Values from experiment

## NaCl (Fm-3m, 298.15 K)
Experimental results
Grüneisen parameter: 1.6

## CaF2 (Fm-3m, 298 K)
Experimental results
Grüneisen parameter: 1.8

## W (Im-3m, 298 K)
Experimental results
Grüneisen parameter: 1.6

## CsCl (Pm-3m, 298.15 K)
Experimental results
Grüneisen parameter: 2